Values from experiment

formula	unit cell (lab-measured)
MoH10C2S2N2O10 (C2/c, 293 K)	9.45 Å³ per atom